In the laboratory, C14H18CoN2O5 (P1, 296 K) shows a unit cell of 10.97 Å³ per atom.
According to lab measurements, Zr0.504Al0.496Ru (Pm-3m) has a unit cell of a = 3.098 Å.